Table 1. Gap of some solids
Material	$E_g$ (eV)
Er2Al3Si2	0
Si0.096Ge0.882Sn0.022	0.74